Bandgap
- K₂TeI₆: 1.38 eV
- Cd₄HgTe₅: 1.05 eV
- CuGaSe0.75Te1.25: 1.44 eV
- Tl₂TeI₆: 1.47 eV
- CdMoTeO₆: 3.59 eV
- Rh₂Te: 0 eV
- Hg₃Te₂Br₂: 2.7 eV
- GaTe: 1.66 eV
- Sc₆RhTe₂: 0 eV
- PbTe0.65Se0.35: 0.3 eV